Table 4. Band gap of some solids
Material	$E_g$ (eV)
HoNi0.92Sb	0.15
bismuth sulfide iodide (BiSI)	1.63
Cs₃Bi₂I₆Cl₃	2.07
zirconium(II) iodide	0.1
arsenic triiodide (AsI₃)	2.08
Ba1.8H2.6I	3.1